The band gap is 1.55 eV for Ag₂In₂GeSe₆, 0 eV for InMo₆Se₈, 0 eV for CePt₂In₇, 0.88 eV for Tl₂InGaTe₄, 3.7 eV for InOOH, 1.25 eV for InSe, 0 eV for CePtIn, 2.79 eV for Zn₄In₂S₇, 1.35 eV for InP and 0.7 eV for InN.